IrI₃ exhibits a band gap of 1.49 eV. The band gap of Li₂IrSi₃ is 0 eV, as it is metallic. What is the band gap of IrAs₂? It is 1.0 eV. IrSi₃Th is a metallic conductor, and has no band gap.